{"formula": "H6C4S2N4O3 (P21/c, 100 K)", "source": "experimental", "unit cell": "10.62 Å³ per atom"}
{"formula": "PS (C2/c)", "source": "experimental", "unit cell": "23.57 Å³ per atom"}
{"formula": "CaCo1.814Ni0.056As2 (I4/mmm)", "source": "experimental", "unit cell": "a = 3.989 Å, c = 10.236 Å"}
{"formula": "VSi2 (P6222)", "source": "experimental", "unit cell": "a = 4.57 Å, c = 6.37 Å"}
{"formula": "ZnPt3 (Pm-3m)", "source": "experimental", "unit cell": "a = 3.893 Å, 14.75 Å³ per atom"}
{"formula": "Li2MnO3 (C2/m, powder, 6 K)", "source": "experimental", "unit cell": "a = 4.917 Å, b = 8.507 Å, c = 5.012 Å"}
{"formula": "K2SiP2 (Ibam)", "source": "experimental", "unit cell": "a = 6.867 Å"}
{"formula": "Sr4Fe3MoO12 (Pm-3m)", "source": "experimental", "unit cell": "a = 3.929 Å"}
{"formula": "C9H5ClN2O2 (P-1, 293 K)", "source": "experimental", "unit cell": "10.95 Å³ per atom"}
{"formula": "HfSnPt (F-43m)", "source": "experimental", "unit cell": "a = 6.31 Å, 20.94 Å³ per atom"}
{"formula": "ZrInNi2 (Fm-3m)", "source": "experimental", "unit cell": "a = 6.288 Å"}
{"formula": "C3H5N5 (P21/c, 7-layer polytype, 295 K)", "source": "experimental", "unit cell": "a = 7.447 Å, b = 6.81 Å"}
{"formula": "YCu3Rh4O12 (Im-3, powder, 295 K)", "source": "experimental", "unit cell": "a = 7.408 Å"}
{"formula": "MgTe(H4O3)3 (R3)", "source": "experimental", "unit cell": "a = 9.029 Å, c = 8.979 Å"}
{"formula": "C10H6CrO5 (P-1, 208 K)", "source": "experimental", "unit cell": "11.36 Å³ per atom"}
{"formula": "Cs2CrO4 (Pnma)", "source": "experimental", "unit cell": "a = 8.363 Å, b = 6.226 Å, c = 11.135 Å, 20.71 Å³ per atom"}
{"formula": "Ir0.70Re0.30 (P63/mmc)", "source": "experimental", "unit cell": "a = 2.737 Å, c = 4.372 Å"}
{"formula": "Ca2NbAlO6 (P21/c)", "source": "experimental", "unit cell": "a = 5.378 Å, b = 5.416 Å"}
{"formula": "KLuS2 (R-3m, 301 K)", "source": "experimental", "unit cell": "a = 3.949 Å, c = 21.871 Å, 24.61 Å³ per atom"}
{"formula": "RbZnSb (P63/mmc, 100 K)", "source": "experimental", "unit cell": "a = 4.547 Å"}
{"formula": "Cu2ZnSnS1.2Se2.8 (I-4)", "source": "experimental", "unit cell": "a = 5.616 Å, c = 11.191 Å"}
{"formula": "Tl2Hg2PdCl8 (C2/m)", "source": "experimental", "unit cell": "a = 11.358 Å"}
{"formula": "Ce2BiO2 (I4/mmm)", "source": "experimental", "unit cell": "a = 4.034 Å, c = 13.736 Å, 22.35 Å³ per atom"}
{"formula": "Ho3Ni2In4 (P-6, powder)", "source": "experimental", "unit cell": "a = 7.686 Å, c = 3.724 Å"}
{"formula": "C5H3NO (P-1, 293 K)", "source": "experimental", "unit cell": "11.17 Å³ per atom"}
{"formula": "BaFe2As2 (I4/mmm)", "source": "experimental", "unit cell": "c = 13.014 Å"}
{"formula": "BaYb2NiO5 (Pnma)", "source": "experimental", "unit cell": "a = 12.151 Å, b = 5.639 Å, c = 6.95 Å, 13.23 Å³ per atom"}
{"formula": "Fe0.675Ni0.325 (Fm-3m)", "source": "experimental", "unit cell": "a = 3.582 Å"}
{"formula": "La3SmNi14 (P63/mmc)", "source": "experimental", "unit cell": "a = 5.045 Å, c = 24.573 Å"}
{"formula": "K4Eu2UGe4O16 (P-1, 296 K)", "source": "experimental", "unit cell": "16.24 Å³ per atom"}
{"formula": "C7H2S6 (P-1, 292 K)", "source": "experimental", "unit cell": "15.67 Å³ per atom"}
{"formula": "Tm2O3 (Ia-3)", "source": "experimental", "unit cell": "a = 10.477 Å, 14.38 Å³ per atom"}